Laboratory data

YBrO (P4/nmm) by measurement -> unit cell a = 3.85 Å, c = 8.26 Å
SiO2 (C2/c) by measurement -> unit cell 11.4 Å³ per atom
La2O3 (P-3m1, powder) by measurement -> unit cell a = 3.93 Å, c = 6.12 Å
C9H10Cl2N2 (P-1, 295 K) by measurement -> unit cell 10.6 Å³ per atom
BaGa2B2O7 (Cmcm, powder) by measurement -> unit cell a = 11.74 Å, b = 8.71 Å, c = 5.8 Å
TlBiP2Se6 (P21/c, 298 K) by measurement -> unit cell a = 12.54 Å, b = 7.5 Å, c = 12.25 Å
Pd2.852Au0.220Sn0.928 (Pm-3m) by measurement -> unit cell a = 3.98 Å
C7H9Cl4Hg2NO (P-1, 150 K) by measurement -> unit cell 13.8 Å³ per atom
Ta3Sn (Pm-3n) by measurement -> unit cell a = 5.28 Å
C5H3 (C2/c, 296 K) by measurement -> unit cell 10.6 Å³ per atom
Cu0.111Ag0.889I (F-43m) by measurement -> unit cell a = 6.49 Å
KBe2B3O7 (P21, 293 K) by measurement -> unit cell 11.1 Å³ per atom
C6H7O3 (P-1, 173 K) by measurement -> unit cell 8.8 Å³ per atom
LaB2C2 (P4/mbm) by measurement -> unit cell a = 5.4 Å, c = 3.96 Å, 11.6 Å³ per atom
LiNdS2 (Fm-3m) by measurement -> unit cell a = 5.63 Å
CoSO4 (Pnma) by measurement -> unit cell a = 8.62 Å, b = 6.71 Å, c = 4.74 Å, 11.4 Å³ per atom
CsB(CN)4 (I41/a) by measurement -> unit cell c = 15.34 Å
NaCeP2Se6 (P21/c, 293 K) by measurement -> unit cell 25.5 Å³ per atom
Mn4SiTeBr2O7 (P21/m, 293 K) by measurement -> unit cell 15.4 Å³ per atom
Cs2CrH12S2O14 (P21/c, 100 K) by measurement -> unit cell 11.9 Å³ per atom
La2Si3Ni (P6/mmm) by measurement -> unit cell c = 4.37 Å
LiMnAs (P4/nmm, powder, 10 K) by measurement -> unit cell a = 4.26 Å
Zr2Ni0.2Fe0.8 (I4/mcm) by measurement -> unit cell a = 6.41 Å, c = 5.53 Å
Fe2.4Ti0.6O4 (Fd-3m) by measurement -> unit cell a = 8.48 Å